Gap
- Ba2CoO2Ag2Se2: 1.49 eV
- AgInO2: 1.92 eV
- AgInGeSe4: 1.58 eV
- Ag2BaSiS4: 2.2 eV
- Ag3SbS3: 1.8 eV
- LaAgSb2: 0 eV
- Cs2AgTlCl6: 1.96 eV
- Ag2GeS3: 1.98 eV
- CuAgZnSnS4: 1.4 eV
- Ag2SrSiS4: 2.08 eV